RhBi2
Bandgap: 0 eV

RhAsSb
Bandgap: 0.4 eV

URh2Ge2
Bandgap: 0 eV

ScRh2
Bandgap: 0 eV

YRuO3
Bandgap: 0.07 eV

B4LuRu4
Bandgap: 0 eV